Consider Cs4CuSb2Cl12, which has a band gap of 1.0 eV.

NiCl2 is a wide-gap material whose band gap is around 4.7 eV.

RbAuCl4 is a semiconductor with a band gap of 2.37 eV.

The conduction band of CsSnCl3 lies 2.8 eV above its valence band.

The band gap of CsBa2SnS4Cl (2.6 eV) is narrower than that of Cs2NaBiCl6 (3.42 eV).

TlCl has a band gap of 3.2 eV.

CuBiSeCl2 and Cs3Sb0.26Bi1.74Cl9 have band gaps of 1.33 and 2.95 eV, respectively.

With a band gap of 2.55 eV, PbBiO2Cl is a semiconductor.